The accepted value for the gap of rubidium hexachlorotellurate is around 2.38 eV.

Another example is Ga₂SeTe₂, with a gap of 1.27 eV.